Some typical values of the band gap are 0 eV for URuSn, 4.4 eV for CaSnO3, 3.76 eV for Sn0.97Ni0.03O2 and 1.28 eV for Li2MnSn3S8.